AgY has a bandgap of 0 eV. It is a metal. The bandgap of CdAg is 0 eV, as it is metallic. E_g(AgBiSeO) = 0.95 eV. Ag₅SbS₄ has a bandgap of around 1.6 eV.